Experimental results

Researchers measured EuO (Fm-3m, elastic, 78 K) and found that its Debye temperature is 350 K. Researchers measured Nb1.08Ru0.92 (P4/mmm, calorimetric) and found that its Debye temperature is 370 K. Researchers measured CuZn2InS4 (F-43m, ceramic, sphalerite, cation-disordered, calorimetric) and found that its Debye temperature is 296 K. When Ti3AlC2 (P63/mmc, elastic) is measured, the Debye temperature is 760 K. Researchers measured Ba2YCu3O6.85 (Pmmm, elastic) and found that its Debye temperature is 437 K. When La5AgPb3 (P63/mcm, from the low-temperature heat capacity, on a single crystal) is measured, the Debye temperature is 142 K. Researchers measured Cu (Fm-3m, elastic) and found that its Debye temperature is 330 K. Researchers measured Re7Ta3 (I-43m, cubic alpha-Mn structure, calorimetric) and found that its Debye temperature is 241 K. Researchers measured Re0.35Mo0.65 (Im-3m, calorimetric) and found that its Debye temperature is 397 K. Researchers measured InBi (P4/nmm, calorimetric) and found that its Debye temperature is 140 K. When TaS2 (P63/mmc, calorimetric) is measured, the Debye temperature is 250 K. Researchers measured CuFeS2 (I-42d, ceramic, tetragonal chalcopyrite, elastic, 300 K) and found that its Debye temperature is 319 K. Researchers measured Lu (P63/mmc, elastic) and found that its Debye temperature is 184 K. Researchers measured Ga (Cmce) and found that its Debye temperature is 320 K. When WS2 (C2/m, powder, 2M (monoclinic, 1T' layers), calorimetric) is measured, the Debye temperature is 213 K. When ScRuSi (Pnma, orthorhombic Co2P-type (TiNiSi-type), calorimetric) is measured, the Debye temperature is 388 K. When Be2SiO4 (R-3, elastic) is measured, the Debye temperature is 933 K. When PtSb1.4Sn0.6 (Pnnm, marcasite (FeAs2-type), calorimetric) is measured, the Debye temperature is 236 K. When CaOs4P12 (Im-3, ceramic, filled skutterudite, calorimetric) is measured, the Debye temperature is 560 K. Researchers measured Nb0.6Mo0.4 (Im-3m, calorimetric) and found that its Debye temperature is 340 K. When CrAgSe2 (R3m, polycrystal, elastic) is measured, the Debye temperature is 172 K. Researchers measured Pb0.8Sn0.2Se0.8Te0.2 (Fm-3m, elastic) and found that its Debye temperature is 189 K. When MnCo2Si (Fm-3m, calorimetric) is measured, the Debye temperature is 520 K. When Sr2Cr2AsO3 (P4/nmm, ceramic, Sr2GaO3CuS-type tetragonal, calorimetric) is measured, the Debye temperature is 311 K.